Band gap
- BiSbYO₄Cl: 2.35 eV
- BaZn(TeO₃)Cl₂: 4.48 eV
- K₂Cd(SeO₃)₂: 4.77 eV
- Ba₂DySbO₆: 4.52 eV